With a band gap of around 1.8 eV, InTlSnS4 is a semiconductor.

La2CuSbS5 ($E_g$ = 2.06 eV) is a semiconductor.

K2SnAs2S6 has a 1.89 eV band gap.

SnS1.62Se0.38 is a semiconductor. Its band gap is 1.79 eV.